What is the band gap of NiCr2O4? It is 1.8 eV.

NiOOH (E_g = 1.75 eV) is a semiconductor.

For Ni(CN)2, E_g = 2.0 eV.

UNi2Si2 is a metal, with no band gap.